The band gap of La2TeO6 (4.3 eV) is narrower than that of Y3GaO6 (5.49 eV).

Cu2PbO2 has a 1.7 eV band gap.

The band gap in K2HC3N3O3 amounts to 4.94 eV.

V2PO5 is a narrow-gap material with a band gap of approximately 0.48 eV.

The band gap is 4.82 eV in LaOI, against 3.84 eV in La3WO6Cl3.

E_g(Sr0.95La0.05TiO3) = 3.02 eV.

The band gap of Co2GeO4 (3.16 eV) is narrower than that of GdCrO3 (3.21 eV).